Zn0.83Cd0.17Se
Energy gap: 2.49 eV

PbTe0.6Se0.35S0.05
Energy gap: 0.31 eV